For CoC2(SN)2, the band gap is 3.2 eV. Benzene exhibits a band gap of about 8.0 eV. KC3 is metallic, so its band gap is 0 eV. The band gap of Zr2SeC is 0 eV, as it is metallic. The band gap of Ni(CN)2 (2.0 eV) is narrower than that of naphthalene (5.0 eV).